## AlN (P63mc, wurtzite): E1(TO) linear coefficient, earlier experiment
Lab-measured results
value: 4.55 cm-1/GPa

## MgTiO3 (R-3, powder): Pressure slope of the Eg Raman mode at 485 cm-1 (O-Ti-O bend); the frequency rises on compression, linear fit to 31 GPa at room temperature
Lab-measured results
value: 3.218 cm-1/GPa

## AlN (P63mc, wurtzite, 300 K): A1(TO), uniaxial compression along c (-b~)
Lab-measured results
value: 1.46 cm-1/GPa

## SbPO4 (P21/m, powder, monoclinic layered, 300 K): Ag (nu1) mode at 937 cm-1
Lab-measured results
value: 6 cm-1/GPa

## Sb2S3 (Pnma, powder, orthorhombic Pnma, 300 K): B1g(3), linear coefficient
Lab-measured results
value: 2.6 cm-1/GPa

## AlN (P63mc, wurtzite, 300 K): E1 LO-TO splitting, uniaxial compression along c
Lab-measured results
value: 0.57 cm-1/GPa

## HfS2 (P-3m1, 295 K): Linear pressure coefficient of the Raman A1g mode frequency (340.2 cm-1 at zero pressure) under hydrostatic pressure up to 10 GPa; positive means the mode stiffens
Lab-measured results
value: 4.71 cm-1/GPa

## MgTiO3 (R-3, 295 K): Pressure slope of the highest Raman mode, the Ag Ti-O stretch near 714 cm-1, from spectra up to 27 GPa; positive means the frequency rises on compression
Lab-measured results
value: 3.1 cm-1/GPa